How wide is the band gap in Ca2CdAs2? It's 1.0 eV.

The band gap in cadmium tin arsenide (CdSnAs2) amounts to approximately 0.26 eV.

NaSnAsS4 is known to have a band gap of around 2.17 eV.

Na0.35K0.65AsSe2 is known to have a band gap of about 2.01 eV.

Eg(ruthenium diarsenide (RuAs2)) = 0.8 eV.

Zinc diarsenide is known to have a band gap of about 0.92 eV.

OsAsS is known to have a band gap of approximately 1.3 eV.

La4As3 is metallic, so its band gap is 0 eV.

The band gap of CeRh2As2 is 0 eV, as it is metallic.

Indium(III) arsenide (InAs) has a 0.36 eV band gap.